ZrSnS3 has a 1.16 eV bandgap. SrZnGeS4's bandgap is around 3.63 eV. With a bandgap of approximately 3.1 eV, La3Ge2S8I is a wide-gap material. Take the bandgap of Hf2Se3S to be 1.35 eV.